The conduction band of Gd2CuO4 lies 1.41 eV above its valence band. What is the band gap of Gd2Sn2O7? It is about 4.9 eV. Take the band gap of Gd2SnSe5 to be around 1.7 eV. GdPt3Si is a metal (Eg = 0 eV). Consider Gd2O3, which has a band gap of 5.3 eV. The band gap of GdNbO4 is about 4.93 eV. The band gap of LaGdCuO4 is around 1.8 eV. Mo8Ga41 is a metallic conductor, and has no band gap. Consider GaAs, which has a band gap of approximately 1.42 eV. How wide is the band gap in Ga0.4In1.6Se3? It's 2.04 eV.